CuSnCrS4
Gap: 0.9 eV

PtSn4
Gap: 0 eV

Li2SnS3
Gap: 2.38 eV

CuGaSnSe4
Gap: 1.42 eV

CsGaSnS4
Gap: 3.02 eV

cadmium tin arsenide (CdSnAs2)
Gap: 0.26 eV